For EuZn2Sb2, E_g = 0.45 eV.

What is the bandgap of Mg0.27Zn0.73O? It is around 3.92 eV.

MgZn5 has no bandgap: it is a metal.

Another example is CaMgZnN2, with a bandgap of 2.45 eV.

ZnCr2Se4 exhibits a bandgap of 1.28 eV.

Another example is Zn2Mo3O8, with a bandgap of about 1.9 eV.